EuGePt is a metal (E_g = 0 eV).

Another example is EuS, with an energy gap of approximately 1.65 eV.